Ag2BaGeS4 is a semiconductor. Its bandgap is 2.12 eV. RbGaGeS4 has a bandgap of about 3.26 eV. Take the bandgap of Mg2GeSe4 to be 2.02 eV. Another example is AgGaGe2Se6, with a bandgap of 2.15 eV. Sr3GeOS4's bandgap is 4.1 eV. Consider GST (Ge2Sb2Te5), which has a bandgap of about 0.5 eV.